Table 8. Band gap of some solids
Material	Eg (eV)
Na2CaV4O12	2.92
barium calcium tungstate (Ba2CaWO6)	3.6
calcium dichloride	10.5
calcium magnesium nitride (CaMg2N2)	3.2
calcium pyroantimonate	4.02
Ca3Fe2Cl2O5	2.08